The conduction band of trivanadium pentoxide (V₃O₅) lies about 0.62 eV above its valence band. Y₄S₃(Si₂O₇) is a wide-gap material with a band gap of 3.6 eV. Another example is Cu₂OSeO₃, with a band gap of 2.5 eV. What is the band gap of YVO₃? It is approximately 1.7 eV. Sodium niobium oxide (NaNbO₃) is a wide-gap material. Its band gap is 3.4 eV. Take the band gap of Hg(CNO)₂ to be approximately 4.4 eV.